## HoH6S2NO9 (P21/c, 296 K)
Measured results
unit cell: 10.07 Å³ per atom

## Zn7Sb2O12 (Cmme, 293 K)
Measured results
unit cell: a = 12.106 Å, b = 18.567 Å, c = 8.521 Å, 11.40 Å³ per atom

## ZnSe (F-43m, film)
Measured results
unit cell: a = 5.671 Å

## PuIr2 (Fd-3m)
Measured results
unit cell: a = 7.512 Å, 17.66 Å³ per atom

## HgCSO3F3 (P-1)
Measured results
unit cell: 15.53 Å³ per atom

## LaCo5 (P6/mmm, powder, 293 K)
Measured results
unit cell: a = 5.109 Å, c = 3.967 Å

## C9H7Br2NO3 (P-1, 293 K)
Measured results
unit cell: 11.77 Å³ per atom

## Sr3Mo2O7 (I4/mmm, powder)
Measured results
unit cell: a = 3.967 Å, c = 20.588 Å

## Nd3CoGaSe7 (P63, powder)
Measured results
unit cell: c = 6.427 Å

## ZrB2 (P6/mmm, polycrystal)
Measured results
unit cell: a = 3.17 Å, c = 3.532 Å

## Ti2.912Al0.98Ni0.108 (P63/mmc)
Measured results
unit cell: a = 5.8 Å, c = 4.663 Å

## Na3VF6 (P21/c)
Measured results
unit cell: a = 5.513 Å, b = 5.721 Å

## Ca0.67Mg0.33Ni2 (Fd-3m, 297 K)
Measured results
unit cell: a = 7.051 Å

## Na6Si2Se7 (C2/c)
Measured results
unit cell: 25.80 Å³ per atom

## K3P2H7O10 (P21/c)
Measured results
unit cell: 12.21 Å³ per atom

## UH8C4N2O6 (C2/c, 193 K)
Measured results
unit cell: 10.05 Å³ per atom

## C14H2Br2F6N4 (P-1, 100 K)
Measured results
unit cell: a = 9.554 Å, b = 10.669 Å, c = 10.996 Å

## Mg2Ni (P6222)
Measured results
unit cell: a = 5.198 Å, c = 13.21 Å, 17.17 Å³ per atom

## LuAl10Os2 (Cmcm, 293 K)
Measured results
unit cell: a = 9.095 Å, b = 10.161 Å, c = 9.101 Å, 16.17 Å³ per atom

## NaIn (Fd-3m)
Measured results
unit cell: a = 7.312 Å, 24.43 Å³ per atom

## LiNi2Sn (Fm-3m)
Measured results
unit cell: a = 5.963 Å, 13.25 Å³ per atom

## Ca(BO2)2 (Pbcn, powder)
Measured results
unit cell: a = 11.611 Å, b = 4.28 Å, c = 6.215 Å

## H4C2SN (C2/c, 273 K)
Measured results
unit cell: 9.57 Å³ per atom

## Sm4FeGa9.5Ge2.5 (Im-3m)
Measured results
unit cell: a = 8.657 Å

## TmP5O14 (C2/c)
Measured results
unit cell: 12.58 Å³ per atom

## MgScAlO4 (R-3m)
Measured results
unit cell: a = 3.246 Å, c = 25.135 Å

## Co1.4MnGa1.6 (F-43m)
Measured results
unit cell: a = 5.827 Å

## CeCrGe3 (P63/mmc, 295 K)
Measured results
unit cell: a = 6.15 Å, c = 5.722 Å

## Sm2InGe2 (P4/mbm, 120 K)
Measured results
unit cell: a = 7.381 Å, c = 4.264 Å, 23.23 Å³ per atom

## GdMnSbO (P4/nmm, powder, 293 K)
Measured results
unit cell: a = 4.1 Å

## SbCl5 (P63/mmc)
Measured results
unit cell: a = 7.49 Å, c = 8.01 Å, 32.43 Å³ per atom

## Bi (R-3m, powder)
Measured results
unit cell: a = 4.546 Å, c = 11.853 Å